| Material | Band gap (eV) |
|---|---|
| CaMg2AlN3 | 3.54 |
| Ta2AlC | 0 |
| Nb3Al | 0 |
| NbNi2Al | 0 |